Band gap
- Pr₂Ru₂O₇: 0.25 eV
- Bi0.5Y0.5VO4: 2.7 eV
- In₂O₃: 2.8 eV
- (Al0.17Ga0.83)2O3: 4.98 eV
- Li0.062Ni0.938O: 3.89 eV
- CaFeSeO (Pnma): 1.83 eV